NbS₂Cl₂
Band gap: 1.89 eV

K₂Na₂Sn₃S₈
Band gap: 2.38 eV

Zr0.2Ti0.8S3
Band gap: 1.19 eV

CoTa₃S₆
Band gap: 0 eV